Table 7. Forbidden gap of some solids
Material	Eg (eV)
CeB₂Rh₂C	0
Sc₃Rh	0
U₂RhIn₈	0
RhSe₃	0.7
Rh₁₇S₁₅	0
CuRh₂S₄	0